What is the gap of La2MnNiO6? It is 1.4 eV.

The conduction band of MnP4 (C2/c) lies about 0.28 eV above its valence band.

How wide is the gap in Zn0.51Mn0.49Ga2Se4? It's 2.38 eV.

Manganese chromite (MnCr2O4) is known to have a gap of 2.5 eV.

What is the gap of MnAl3? It has none, as it is a metal.

Manganese monogermanide is a metal ($E_g$ = 0 eV).